Some typical values of the bandgap are 0 eV for Nb2SC and 3.15 eV for Ca2GeGa2S6O.